Some typical values of the bandgap are 0 eV for LaTl3 and 0 eV for LaRu2As2.